As measured, NbPd3 (I4/mmm) is found to have a unit cell of a = 3.895 Å, c = 7.913 Å, 15.01 Å³ per atom.

As measured, Sr3Li6Nb2O11 (Pmma, 298 K) is found to have a unit cell of a = 10.583 Å, b = 8.31 Å, c = 5.828 Å, 11.65 Å³ per atom.

HoAlGa (P6/mmm) was studied experimentally, and its unit cell equals a = 4.444 Å, c = 3.555 Å.

As measured, Sc(FeGe)6 (P6/mmm, powder) is found to have a unit cell of a = 5.082 Å, c = 8.075 Å.